E_g(CsCdCeSe3) = 2.4 eV.

With a forbidden gap of 1.31 eV, Cs2Au2I6 is a semiconductor.

CsSmGeSe4 is a semiconductor with a forbidden gap of around 2.2 eV.

For CsHfCuS3, the forbidden gap is 1.7 eV.

Cs2Te (E_g = 3.3 eV) is a wide-gap material.

How wide is the forbidden gap in Cs3Bi2I6Cl3? It's approximately 2.07 eV.

Cs2HgSn3S8 is a semiconductor with a forbidden gap of around 2.72 eV.

Another example is Cs4GeP4S12, with a forbidden gap of 3.1 eV.

Cs2LiYBr6 (E_g = 5.7 eV) is an insulator.

The forbidden gap of Cs2TeI6 is 1.5 eV.